The band gap of Ga0.25Al0.75As is 2.0 eV.

In0.99Ga0.01As has a band gap of 0.41 eV.

For Co2MnGa, the band gap is zero.

Sr2GaO3CuS's band gap is 2.43 eV.